CeAgSb2
Gap: 0 eV

BaMn2Sb2
Gap: 0.41 eV